## ZrO2 (P21/c, polycrystal): Monoclinic-tetragonal equilibrium temperature T0 (mean of the measured start temperatures on heating and cooling) of ZrO2 with 1% of Zr replaced by Gd (1 mol% GdO1.5); Gd lowers it from the 1367 K that the same work gives for pure ZrO2
Experimental results
value: 1197 K